The band gap is 5.96 eV for Gd3Ga3Al2O12, 0 eV for MoAl2, 0 eV for AlPt and 4.0 eV for SrSn0.8Al0.2O3.